lanthanum tantalum oxynitride
Bandgap: 2.0 eV

manganese silicon nitride (MnSiN2)
Bandgap: 3.5 eV